The accepted value for the gap of GaAs0.5Sb0.5 is 0.81 eV.

Zn2InGaO5's gap is about 3.23 eV.

The gap of Eu2Ga3Ir is 0 eV, as it is metallic.

With a gap of 3.57 eV, lithium selenogallate (LiGaSe2) is a wide-gap material.